How wide is the band gap in Zn3As2? It's 0.93 eV. AlAs (Eg = 2.16 eV) is a semiconductor. InAs0.4Sb0.6's band gap is approximately 0.1 eV. Consider La5As2S9Cl3, which has a band gap of 2.87 eV. RhAsS is known to have a band gap of 1.2 eV. The band gap in As amounts to 0.3 eV.